Experiments find that TlPd3 (I4/mmm) has a unit cell of a = 4.146 Å, c = 7.497 Å, 16.11 Å³ per atom.
Experiments find that B6PH10NO15 (P-1, 295 K) has a unit cell of 9.69 Å³ per atom.
Experiments find that Ni0.305Au0.695 (Fm-3m, nanostructure) has a unit cell of a = 3.92 Å.
Experiment gives NH10SnC3Br3 (P21) a unit cell of 14.41 Å³ per atom.
Experiment gives CaH4SO6 (C2/c, 4 K) a unit cell of 10.18 Å³ per atom.
Experiments find that Ca2B8H2O15 (P-1) has a unit cell of 9.79 Å³ per atom.
Experiment gives Ca3BN3 (P4/mmm) a unit cell of a = 3.549 Å, c = 8.214 Å, 14.78 Å³ per atom.
Experiment gives PrCo1.78As2 (I4/mmm, 293 K) a unit cell of a = 4.022 Å, c = 10.18 Å.
Experiment gives SiSe2 (Ibam) a unit cell of a = 5.76 Å, b = 6.03 Å, c = 9.76 Å, 28.25 Å³ per atom.
Experiments find that Tl8Sb21As19Pb4S68 (P1) has a unit cell of 48.92 Å³ per atom.
Experiment gives CsPrS2O8 (Pnna) a unit cell of a = 9.497 Å, b = 14.106 Å, c = 5.457 Å, 15.23 Å³ per atom.
Experiments find that As8S9 (P2/c) has a unit cell of 25.21 Å³ per atom.
Experiments find that HgGa2Se4 (I-4) has a unit cell of a = 5.693 Å, c = 10.826 Å.
Experiment gives Eu2GeSe4 (P21) a unit cell of 28.02 Å³ per atom.
Experiments find that CoH9C6S6O3 (P21/c, 296 K) has a unit cell of 14.02 Å³ per atom.
Experiments find that Cu0.75Co2.25O4 (Fd-3m) has a unit cell of a = 8.108 Å.
Experiments find that NbS3 (P21/m) has a unit cell of a = 4.95 Å, b = 3.358 Å, c = 9.079 Å.
Experiment gives PH10C5N3O4 (P-1, 153 K) a unit cell of 9.84 Å³ per atom.
Experiments find that Ho2In (P63/mmc) has a unit cell of a = 5.3 Å, c = 6.628 Å, 26.87 Å³ per atom.
Experiment gives Fe2.666Mn0.299O4 (Fd-3m) a unit cell of a = 8.437 Å.
Experiments find that CeCdAsO (P4/nmm) has a unit cell of c = 9.171 Å.
Experiments find that Cu1.95Zn1.00Ge0.37Si0.64Se4 (Pc) has a unit cell of b = 6.757 Å.
Experiments find that LiCoCrF6 (P42/mnm) has a unit cell of a = 4.635 Å.
Experiments find that ZrCuSiP (P4/nmm) has a unit cell of a = 3.567 Å, c = 9.446 Å.
Experiment gives Mg0.88Cu0.12Al2O4 (Fd-3m, cubic spinel, 300 K) a unit cell of a = 8.084 Å.
Experiment gives Tl3B3Se10 (P-1) a unit cell of 24.92 Å³ per atom.
Experiments find that GdAl2Pd5 (I4/mmm) has a unit cell of c = 14.801 Å.
Experiment gives Hg4Pt (Im-3m) a unit cell of a = 6.186 Å, 23.67 Å³ per atom.
Experiment gives Dy3Co6Sn5 (Immm, polycrystal) a unit cell of b = 9.676 Å.
Experiment gives Ti0.928Al1.048W0.024 (P4/mmm, 295 K) a unit cell of c = 4.073 Å.
Experiments find that Zr2Fe0.7Cu0.3 (I4/mcm) has a unit cell of a = 6.475 Å, c = 5.454 Å.
Experiment gives CsCuS4 (P212121) a unit cell of a = 5.25 Å, b = 8.709 Å, c = 13.45 Å, 25.62 Å³ per atom.